Zr2Al is a metallic conductor, and has no band gap. NaZrCuS3 has a 1.4 eV band gap. The accepted value for the band gap of RbCuZrSe3 is around 0.95 eV. The band gap in zirconium diiodide (ZrI2) amounts to 0.1 eV.